Values from experiment

compound, source, value [Ge fraction of the Al sites]
"AlCr2C (P63/mmc): Approximate fraction of Al replaced by Ge in Cr2AlC at which the c-axis thermal expansion (25-800 degC), rising with Ge content, equals the in-plane expansion", measured, 0.25